Laboratory data

Experiment gives ZrN (Fm-3m, a Vickers hardness, under 19.6 N, by indentation, on a dense polycrystal) a hardness of 14.7 GPa.